For copper gallium disulfide (CuGaS2), the energy gap is 2.43 eV.

La2CuSbS5 has a wider energy gap (2.06 eV) than RuS1.92 (1.29 eV).

E_g(Cu2BaGeS4) = 2.49 eV.